compound	value (measured) [K]
TiAu (Pmma, polycrystal): Antiferromagnetic Néel temperature under 0.42 GPa of nearly hydrostatic pressure (32.7 K at ambient pressure)	32.9
CrBr3 (R-3, film, 3 layers): Ferromagnetic ordering (Curie) temperature of a CrBr3 trilayer, taken where the hysteresis disappears (bulk quoted as 37 K)	37